Experimental results

compound	bulk modulus (lab-measured) [GPa]
TaC (Fm-3m)	344